For Cs₂MgSn₃Se₈, the bandgap is 1.92 eV. ZnSc2S2.8Se1.2 has a wider bandgap (1.83 eV) than CuIn₅Se₈ (1.32 eV). Consider AgBiSeO, which has a bandgap of 0.95 eV. For C₄H₁₉Cs₁₉Hg₇N₄Se₁₉, the bandgap is 2.1 eV. Another example is Sn₂P₂Se₆, with a bandgap of 1.73 eV.